Table 5. Band gap of some solids
Material	$E_g$ (eV)
In3As1.989P1.011	0.7
Ga0.5In0.5As	0.72